- WP (Pnma, by electrical resistivity, on a single crystal): superconducting temperature (experimental) 0.84 K